Table 2. Forbidden gap of some solids
Material	E_g (eV)
Ag3AuSe2	0.9
Cs2HgSn3Se8	1.96
LiGaSe2	3.57
Sr2GaO3CuSe	1.86